{"formula": "K2Zr2NiH12O6F12 (P21/c, 296 K)", "source": "measured", "unit cell": "11.11 Å³ per atom"}
{"formula": "Li2TeS3 (P21/c, 293 K)", "source": "measured", "unit cell": "a = 5.437 Å"}